| Material | Eg (eV) |
|---|---|
| Ca2Nb2O7 | 4.3 |
| Ca2CdTeO6 | 3.9 |